The bandgap is 1.35 eV for HoMnO₃, 1.2 eV for Ag₂O, 4.55 eV for Bi(BO₂)₃ and 2.25 eV for NaCu₂O₂.